For K2Ag2GeSe4, E_g = 2.0 eV.

Pb2Se2O7 has a band gap of 3.49 eV.

E_g(Fe2SiSe4) = 0.66 eV.

Pd2Se is metallic, so its band gap is 0 eV.

The band gap is 1.21 eV in TlInSe2, against 1.1 eV in InSbSe3.